Values from experiment

Researchers measured BaNiF4 (Cmc21, at 4.2 K, by neutron diffraction, on a powder) and found that its direction of the moments is along the 14.5 Å axis.